Nb3Bi is a metal, with no bandgap. Bismuth telluride (Bi2Te3) is characterized by a bandgap of 0.15 eV. Consider cesium nonachlorodibismuthate, which has a bandgap of around 3.28 eV. Eg(Cs3Bi2Br4.48Cl4.52) = 2.78 eV.